For FeGe2, the energy gap is zero.

SrPt4Ge12 is a metal ($E_g$ = 0 eV).

SrGeO3 (Pm-3m) is a semiconductor whose energy gap is 2.7 eV.

Take the energy gap of EuIr4In2Ge4 to be around 0.26 eV.